Some typical values of the energy gap are 3.18 eV for Ba₂ZnS₃, 1.95 eV for Ag0.5In0.5ZnS2, 0 eV for Ru₂YZn₂₀, 1.53 eV for Zn₃Ga₂Te₆, 2.48 eV for Zn0.05Cd0.95S, 2.2 eV for zinc germanium phosphide, 1.78 eV for Cu1.95Zn1.00Ge0.37Si0.64Se4, 3.5 eV for indium gallium zinc oxide, 0 eV for LaZn and 2.26 eV for zinc telluride (ZnTe).